FeSc2S4 (Fd-3m, powder, normal cubic spinel) was studied experimentally, and its unit cell equals a = 10.51 Å. CrN (Fm-3m) was studied experimentally, and its unit cell equals a = 4.14 Å, 8.9 Å³ per atom. BaMnGaF7 (C2/c) was studied experimentally, and its unit cell equals b = 5.31 Å. EuOs4Sb12 (Im-3) was studied experimentally, and its unit cell equals a = 9.32 Å. As measured, Cr3Ge (Pm-3n, powder) is found to have a unit cell of a = 4.63 Å. NaNiO2 (C2/m, monoclinic layered, ferro-orbitally ordered) was studied experimentally, and its unit cell equals b = 2.84 Å, c = 5.57 Å. Bi4O7 (P-1) was studied experimentally, and its unit cell equals 15.5 Å³ per atom. ZnH6Cl2O3 (P-1, 208 K) was studied experimentally, and its unit cell equals 12.2 Å³ per atom. As measured, LiMnTiF6 (P321) is found to have a unit cell of a = 8.75 Å. InP3 (R-3m) was studied experimentally, and its unit cell equals a = 7.45 Å, c = 9.88 Å. Zn(InTe2)2 (I-4) was studied experimentally, and its unit cell equals a = 6.11 Å, c = 12.22 Å. As measured, SrPr2O4 (Pna21) is found to have a unit cell of a = 10.19 Å, b = 12.24 Å, c = 3.56 Å, 15.9 Å³ per atom. YbMn2Sb2 (P-3m1, trigonal CaAl2Si2-type, 300 K) was studied experimentally, and its unit cell equals a = 4.53 Å, c = 7.45 Å. LaVSe2O (C2/m) was studied experimentally, and its unit cell equals a = 11.71 Å, b = 3.89 Å, c = 8.44 Å. As measured, Hf2SeB (P63/mmc) is found to have a unit cell of a = 3.52 Å, c = 12.48 Å. La3Pd4Zn4 (Immm) was studied experimentally, and its unit cell equals a = 14.41 Å, b = 7.44 Å, c = 4.2 Å.